Bandgap
- titanium(IV) selenide (TiSe2): 0.08 eV
- lead selenite: 3.17 eV